Table 7. Energy gap of some solids
Material	E_g (eV)
LaRu₂P₂	0
LaMnPO	1.0
LaPtSi	0
LaPt₂	0
LaPd₃	0
La₄Se₃O₄	1.89
La₃Ir₃O₁₁	0.06
LaGaS₂O	3.0
La₂Se₃	2.3
LaCoPO	0